UO₂ is known to have a band gap of 2.1 eV. How wide is the band gap in Ca₂FeOsO₆? It's about 1.2 eV.